{"formula": "Fe0.125Co0.875Ga3 (P42/mnm)", "source": "experimental", "unit cell": "a = 6.243 Å, c = 6.451 Å"}
{"formula": "ZnPH5CNO3 (P21/c, 293 K)", "source": "experimental", "unit cell": "10.58 Å³ per atom"}